Laboratory data

As measured, Fe3PH6PbSO14 (R3m) is found to have a unit cell of a = 7.28 Å, c = 16.821 Å, 9.90 Å³ per atom.

K3ErV2O8 (P-3m1, 293 K) was studied experimentally, and its unit cell equals a = 5.88 Å, c = 7.604 Å.

As measured, YCoO3 (Pnma, powder, 300 K) is found to have a unit cell of a = 5.419 Å, b = 7.366 Å, c = 5.139 Å.

TlSmP2Se6 (P21, powder, 293 K) was studied experimentally, and its unit cell equals c = 10.147 Å.

CaZnF4 (I41/a) was studied experimentally, and its unit cell equals a = 5.323 Å, c = 11.012 Å, 13.00 Å³ per atom.

As measured, Mn2Fe0.95Co1.05P2 (Pnma) is found to have a unit cell of a = 5.947 Å, b = 3.552 Å, c = 6.745 Å.

As measured, Co3P4H48N2O30 (C2/m, 296 K) is found to have a unit cell of 8.61 Å³ per atom.

KIr4O8 (I4/m, 110 K) was studied experimentally, and its unit cell equals a = 10.049 Å, c = 3.15 Å, 12.23 Å³ per atom.

W0.98Ni0.01Fe0.01 (Im-3m, body-centred cubic solid solution) was studied experimentally, and its unit cell equals a = 3.155 Å.

Nb1.08Co1.92 (P63/mmc) was studied experimentally, and its unit cell equals a = 4.833 Å, c = 7.847 Å.

TiSi (Pnma) was studied experimentally, and its unit cell equals a = 6.55 Å, b = 3.64 Å, c = 4.99 Å.

TiPd (Pmma, powder) was studied experimentally, and its unit cell equals b = 2.78 Å.

CuInTe2 (I-42d, powder) was studied experimentally, and its unit cell equals a = 6.196 Å, c = 12.416 Å.

Mg2Zn11 (Pm-3, cubic Mg2Zn11 type (cP39)) was studied experimentally, and its unit cell equals a = 8.552 Å.

As measured, Ce(AsIr)2 (P4/nmm, powder, 300 K) is found to have a unit cell of a = 4.287 Å, c = 9.885 Å.

As measured, KEuPdO3 (C2/m, 294 K) is found to have a unit cell of 15.13 Å³ per atom.

SrGe3 (I4/mmm, powder, 293 K) was studied experimentally, and its unit cell equals a = 7.787 Å, c = 12.062 Å.

ZnCN2 (I-42d, 293 K) was studied experimentally, and its unit cell equals a = 8.805 Å, c = 5.433 Å, 13.16 Å³ per atom.

AgSbO3 (Fd-3m, 298 K) was studied experimentally, and its unit cell equals a = 10.244 Å, 13.44 Å³ per atom.

As measured, BN (P63mc) is found to have a unit cell of a = 2.549 Å, c = 4.223 Å.

As measured, BiBr (C2/m) is found to have a unit cell of 33.90 Å³ per atom.

As measured, AlH10C3N6OF5 (P21/c, 298 K) is found to have a unit cell of 8.34 Å³ per atom.

Cs3Sb2I9 (P-3m1) was studied experimentally, and its unit cell equals a = 8.435 Å, c = 10.39 Å, 45.73 Å³ per atom.

As measured, SrHBr (P4/nmm) is found to have a unit cell of a = 4.254 Å, c = 7.29 Å, 21.99 Å³ per atom.